Cd0.9Zn0.1Te is a semiconductor with a band gap of approximately 1.57 eV.

For NaScTe2, E_g = 1.2 eV.